Take the band gap of SrP2 to be approximately 1.3 eV.

SrCuO2 (Eg = 1.42 eV) is a semiconductor.

Consider SrAl2O4, which has a band gap of around 6.5 eV.

SrSi6N8 (Eg = 3.6 eV) is a wide-gap material.

Li2SrGeS4 is characterized by a band gap of about 3.75 eV.

The accepted value for the band gap of Sr2ZnSn2OS6 is around 3.52 eV.